The band gap of Sc3NiC4 is 0 eV, as it is metallic.

What is the band gap of Sc6RhTe2? It has none, as it is a metal.

What is the band gap of ScSi? It has none, as it is a metal.

The band gap of ScPt2 is 0 eV, as it is metallic.

Mg(ScS2)2 is known to have a band gap of 3.0 eV.

Sr2ScO3F has a 5.38 eV band gap.

The valence and conduction bands of Ba3Sc2Cu2S2O5 are separated by 3.27 eV.

Sc3CoC4 is a metallic conductor, and has no band gap.

ScAs is metallic, so its band gap is 0 eV.

For ScTlS2, the band gap is approximately 1.51 eV.